Bandgap
- Cs₃Bi₂I₆Cl₃: 2.07 eV
- Si₃(BiO₃)₄: 4.35 eV